Measurements on CsCO2N4 (P-1, 153 K) yield a unit cell of 15.01 Å³ per atom.
Measurements on ErCdCu4 (F-43m) yield a unit cell of a = 7.177 Å, 15.40 Å³ per atom.
Measurements on CaPH5O6 (Cc, 100 K) yield a unit cell of 9.35 Å³ per atom.
By experiment, one obtains for RbCdCO3F (P-6m2, powder, hexagonal KCaCO3F-type, 300 K) a unit cell of a = 5.21 Å.
By experiment, one obtains for Zn2P2O7 (C2/c, 350 K) a unit cell of 11.02 Å³ per atom.
Measurements on Ti3Co5B2 (P4/mbm) yield a unit cell of a = 8.489 Å, c = 3.038 Å, 10.95 Å³ per atom.
By experiment, one obtains for Na0.7218Mn0.9Fe0.1O2 (P63/mmc) a unit cell of a = 2.877 Å, c = 11.198 Å.
Measurements on Cr3Se4 (C2/m) yield a unit cell of b = 3.607 Å.